Reported measurements

[experimental] HgCl (I4/mmm): highest zone-centre phonon = 275 cm⁻¹